With a band gap of approximately 2.6 eV, Tl₂SiS₃ is a semiconductor. Another example is TlTaS₃, with a band gap of 0.78 eV.